Table 5. Forbidden gap of some solids
Material	Eg (eV)
CdGa₂S₂Se₂	2.67
ZnGaTe₂	1.2
Gd₃Ga₅O₁₂	5.7
Ga1.04In0.96P2	1.9
GaNb₄Se₈	0.12
Ga₂SeTe₂	1.27
Nb₅Ga₃	0
LaGaS₂O	3.0
Rh₂Ga₉	0
Li0.5Zn0.5Ge1.5Ga0.5N3	3.27